compound & method & value [cm-1 per 0.1 of As fraction] \\
\hline
AlAs (F-43m, film): Rise of the zone-centre LO phonon frequency of AlAs(1-x)Sb(x) for each 0.1 increase in As fraction (so it falls by this much for each 0.1 of As replaced by Sb); one-mode and nearly linear from AlSb to AlAs & experiment & 6.5 \\